| Material | Forbidden gap (eV) |
|---|---|
| Sr1.3Pb0.7GeSe4 | 1.65 |
| zirconium triselenide | 1.1 |